Values from experiment

[lab-measured] MnAl (P4/mmm, film): In-plane lattice constant a (face-centred tetragonal cell, sqrt(2) times the primitive a) at the Ni-rich end of tetragonal Mn60-xAl40Nix films: it rises from 3.98 A to this value as Ni replaces Mn (the tau phase forms below 7 at.% Ni): value = 4.12 A
[lab-measured] CeO2 (Fm-3m): Ce-O nearest-neighbour bond length in CeO2 with 10% of the Ce replaced by La: value = 2.344 A
[lab-measured] FeSe2 (Pnnm, 197 K): Lattice constant c (Pnnm) at 197 K under 3.68 GPa, the warm end of a cooling run at nearly constant pressure (3.5512 A at 116 K and 3.64 GPa; the change on cooling is within uncertainty): value = 3.5501 A
[lab-measured] InNi3 (P63/mmc): Measured lattice constant a of hexagonal Ni3In, a paramagnet with no magnetic order; the value itself, not a change (temperature not stated): value = 5.332 A
[lab-measured] AlF3 (R-3c, powder): Mean Al–(F,OH) bond length in natural AlF3 with about one F in six replaced by oxygen, taken to be hydroxyl rather than bare O (AlF2.62(OH)0.49); marginally shorter than the 1.797(3) Å of pure synthetic AlF3: value = 1.791 A
[lab-measured] Mg3BN3 (P63/mmc, powder): Longest Mg-N bond to the isolated nitride ion after the change from hexagonal P63/mmc to the high-pressure orthorhombic Pmmm phase; it lengthens from 2.046 A in P63/mmc as the ion's coordination rises from 5 to 6: value = 2.202 A
[lab-measured] K2SnCl6 (Fm-3m, powder): Lattice constant a of the cubic Fm-3m parent phase of K2SnCl6, the reference for its tetragonal and monoclinic cells: value = 9.99 A
[lab-measured] LaCuO3 (R-3c, powder): Lattice constant a of the tetragonal perovskite form of LaCuO3 (one formula unit per cell, refined in P4/m, slightly oxygen-deficient at LaCuO2.95), as opposed to the rhombohedral R-3c form: value = 3.819 A
[lab-measured] NiSi (Pmmn, polycrystal, 295 K): Lattice constant a (the longer axis of the pseudo-square plane) of Pmmn NiSi under 17.7 GPa of quasi-hydrostatic pressure at room temperature, down from 3.2742 A at zero pressure: value = 3.2383 A
[lab-measured] MgB2 (P6/mmm, powder, 16 K): Spacing along c between a Mg plane and the adjacent B plane in the (0001) MgB2/AlB2 superlattice with one Mg plane alternating with one Al plane (n = 1, ordered MgAlB4), at 16 K; the B planes lie closer to Al than to Mg: value = 1.737 A
[lab-measured] GaP (F-43m, nanostructure): Hexagonal lattice constant a of GaP in the wurtzite structure instead of zinc blende (the value itself, +/- 0.007; the zinc-blende part of the same wires has cubic a = 5.448 A): value = 3.839 A
[lab-measured] In3S4 (Fd-3m, film): Mean V-S bond length around V substituting for In (assigned to the 6-fold site) in cubic spinel α-In2S3 (In-deficient In3S4) with 1.9 at.% V of all atoms; the host's 6-fold In-S bond is about 2.64 Å: value = 2.495 A
[lab-measured] TiO2 (P42/mnm, polycrystal): Lattice constant c of undoped rutile, from which rutile with a nominal 6% of Ti replaced by Li showed no significant change: value = 2.9586 A
[lab-measured] TiO2 (Pbca, 298 K): Mean Ti-O bond length of TiO2 in the rutile structure at 25 C (the length itself, not a difference), nearly the same as the 1.960 A of brookite (Pbca): value = 1.959 A
[lab-measured] Sm2MnNiO6 (P21/c, powder, (P21/n setting, 300 K): Lattice constant a (P21/n setting) at 300 K with 11.8% Ni/Mn antisite disorder (Ni on Mn sites paired with Mn on Ni sites); slightly below the 5.35939 A of a sample with 3.8%: value = 5.3565 A
[lab-measured] Mo3S4 (R-3): Rhombohedral cell edge (the value itself, not a change) of Mo6S6Br2, which is Mo6S8 with one S atom in four replaced by Br; R-3 in rhombohedral axes, angle 94.43 degrees: value = 6.503 A
[lab-measured] Mn4Al11 (P-1): Distance between neighbouring M1 metal sites (each 36% Cr, 64% Mn) in Mn4Al11 with 43.5% of the Mn replaced by Cr (Mn2.26Cr1.74Al11). The source quotes 3.188 A from earlier work for undoped Mn4Al11: value = 3.216 A
[lab-measured] TiSi2 (Cmcm, film): Ti-Si nearest-neighbour bond length around the host Ti atoms in C49 TiSi2 with 10% of the Ti replaced by Zr (±0.01 Å, one shell of about 6.7 Si); unchanged from the 2.61 Å measured in an undoped C49 TiSi2 film: value = 2.61 A
[lab-measured] V (Im-3m): Lattice constant of bcc vanadium saturated with Hf at 1200 C, expanded from 3.026 A for pure V (Hf content not analysed; the authors estimate about 1 at.% from this expansion): value = 3.031 A
[lab-measured] FeSe2 (Pnnm): Lattice constant c (Pnnm) under 46 GPa at room temperature (3.5859 A at ambient pressure): value = 3.3185 A
[lab-measured] InP (F-43m): Ga-P nearest-neighbour bond length in In0.50Ga0.50P (50% of the In replaced by Ga); the same study finds 2.342 A in pure GaP and 2.531 A for In-P in pure InP: value = 2.361 A
[lab-measured] Sr2MnGe2O7 (P-421m, powder, 295 K): Mn-S bond length in the MnS4 tetrahedron of Sr2MnGe2S6O, in which S replaces 6 of every 7 O atoms of Sr2MnGe2O7, at room temperature; it is longer than the Mn-O bond of 2.033 Å in the unsubstituted oxide: value = 2.412 A
[lab-measured] ReB2 (P63/mmc, powder, 298 K): Lattice constant c under a hydrostatic pressure of 8.6 GPa at 25 degC, measured on decompression (7.472 A at ambient pressure): value = 7.434 A
[lab-measured] Sr2CrReO6 (Fm-3m, film): Out-of-plane lattice constant c (double-perovskite cell) under 0.9% tensile (001) biaxial strain, in-plane a = 7.876 A; the nearly unstrained film on SrTiO3 has c = 7.860 A: value = 7.804 A